[experimental] Ca3FeRhO6 (R-3c, against α-iron at 293 K, at room temperature, by Mössbauer spectroscopy, on a powder, for Fe): isomer shift = 0.45 mm/s
[experimental] FePO4 (P3121, against α-iron, at room temperature, by Mössbauer spectroscopy, on a powder, for Fe): isomer shift = 0.26 mm/s
[experimental] SnI4 (Pa-3, relative to SnO₂, by Mössbauer spectroscopy, on a powder, for Sn): isomer shift = 1.5 mm/s
[experimental] FePO4 (Pnma, for Fe): isomer shift = 0.45 mm/s
[experimental] FeAs2 (Pnnm, against α-iron, by Mössbauer spectroscopy, on a natural mineral, for Fe): isomer shift = 0.29 mm/s